Table 5. Band gap of some solids
Material	E_g (eV)
Sr₂Sb₂Se₃O₂	1.72
iridium(IV) selenide	1.0
CuGaSe0.75Te1.25	1.44
Cu2GeS1.2Se1.8	1.26
Tl₂CdGeSe₄	1.71
Cs₅P₅Se₁₂	2.17